| Compound | E_g (eV) |
|---|---|
| YVO3 | 1.7 |
| iron oxychloride (FeOCl) | 1.9 |
| Cu3TiO4 | 2.15 |
| Bi2O2(OH)(NO3) | 3.24 |
| NaBi3O4Cl2 | 3.04 |
| disilver chromate | 1.8 |